When Ca(OH)2 (P-3m1, powder, at 589 nm, in the basal plane) is measured, the refractive index is 1.6.